The bandgap is 0.64 eV for Ga0.938In0.062As0.059Sb0.941, 1.1 eV for EuGa2Te4, 2.19 eV for Ga0.8In1.2Se3 and 1.1 eV for Ga2Te3.